The forbidden gap of USn3 is 0 eV, as it is metallic.

Cs2UCl6 is known to have a forbidden gap of about 3.17 eV.

UAsS has no forbidden gap: it is a metal.

UAl2Si2 has no forbidden gap: it is a metal.